Reported measurements

Experiments find that FeF2 (P42/mnm, at 1.5 K) has an elastic constant C13 of 93 GPa.

Experiment gives Te (P3121) an elastic constant C13 of 26 GPa.

Experiment gives KNO3 (Pnma) an elastic constant C13 of 11 GPa.

Experiments find that SiO2 (P3221, at 303 K, by resonant ultrasound spectroscopy, on single crystals) has an elastic constant C13 of 12 GPa.

Experiments find that Sb (R-3m) has an elastic constant C13 of 26 GPa.

Experiments find that Mn2SiO4 (Pnma) has an elastic constant C13 of 87 GPa.

Experiments find that In4Se3 (Pnnm) has an elastic constant C13 of 30 GPa.

Experiment gives VSi2 (P6422) an elastic constant C13 of 68 GPa.